Table 1. Gap of some solids
Material	Eg (eV)
hafnium monoboride	0
magnesium heptaboride	1.9